Fe0.17ZrSe2 is characterized by a gap of 0.43 eV.

What is the gap of Zr0.8Ti0.2S3? It is around 1.65 eV.

Zr₂Co has no gap: it is a metal.

BaZrS₃ is characterized by a gap of 1.81 eV.

For ZrAl₂, the gap is zero.

The valence and conduction bands of ZrS₂ are separated by 1.68 eV.